compound & method & value [at%] \\
\hline
TiAl2 (I41/amd): Maximum solid solubility of Fe in TiAl2 at 800 and 1000 °C, as a share of all atoms & experiment & 2.5 \\